Values from experiment

Task: give the experimental result for CoErSi (Pnma, of the Er moments, at low temperature, for Er).
Answer: magnetic order ferromagnetic

Task: give the experimental result for Fe2Hf0.85Ti0.15 (P63/mmc, hexagonal MgZn2-type Laves (C14)).
Answer: magnetic order ferromagnetic

Q: What magnetic order has been measured for Cr2ReO6 (P42/mnm, of the Cr moments, with k = (1/2, 0, 1/2), at 2 K, by neutron diffraction, on a powder, for Cr)?
A: antiferromagnetic.

Task: give the experimental result for C2CoDy (Amm2, of the Dy moments, for Dy).
Answer: magnetic order ferromagnetic

Task: give the experimental result for KCr4O8 (I4/m, at low temperature).
Answer: magnetic order ferromagnetic

Q: What magnetic order has been measured for MnV2O6 (C2/m, of the Mn moments, down to 5 K, by magnetisation measurements, on a polycrystal, for Mn)?
A: antiferromagnetic.

Task: give the experimental result for Au3Bi4Ce3 (I-43d, down to 1.8 K, by magnetic susceptibility and heat capacity, on a single crystal).
Answer: magnetic order antiferromagnetic

Q: What magnetic order has been measured for As4U3 (I-43d, at low temperature)?
A: ferromagnetic.

Task: give the experimental result for YNiGe3 (Cmmm, down to 1.7 K, by magnetic susceptibility).
Answer: magnetic order none

Task: give the experimental result for FeI2 (P-3m1, trigonal layered CdI2-type).
Answer: magnetic order antiferromagnetic

Task: give the experimental result for Li2NiW2O8 (P-1, powder, triclinic, 1.5 K).
Answer: magnetic order antiferromagnetic

Task: give the experimental result for BCeNi4 (P6/mmm, by magnetic susceptibility and magnetisation).
Answer: magnetic order none

Task: give the experimental result for Fe2RuGe (F-43m, disordered inverse Heusler (XA, Hg2CuTi type), 300 K).
Answer: magnetic order ferromagnetic

Task: give the experimental result for HoFe2Ge2 (I4/mmm, of the Ho moments, from the heat capacity, on a single crystal, at low temperature, for Ho).
Answer: magnetic order antiferromagnetic

Q: What magnetic order has been measured for YbB2 (P6/mmm, down to 1.8 K, from a drop in susceptibility, on a sintered polycrystal)?
A: antiferromagnetic.